Q: What Néel temperature has been measured for Cu2FeGeS4 (I-42m, of the Fe moments, though another report gives 17 K, for Fe)?
A: 12 K.

Q: What Néel temperature has been measured for TbScSb (P4/nmm, by neutron diffraction)?
A: 66 K.